CsCl (Eg = 8.3 eV) is an insulator.

The valence and conduction bands of KPb2Cl5 are separated by about 4.79 eV.

What is the band gap of Cs2AgTlCl6? It is approximately 1.96 eV.

The conduction band of Nd3WO6Cl3 lies 3.66 eV above its valence band.

The accepted value for the band gap of PbBiO2Cl is 2.55 eV.

For CeClO, Eg = 3.05 eV.

KCuCe2S6 (Eg = 1.8 eV) is a semiconductor.

Ce2CoIn8 has no band gap: it is a metal.

CeNi9Si4 is a metallic conductor, and has no band gap.

Eg(Ce6Si4S17) = 2.56 eV.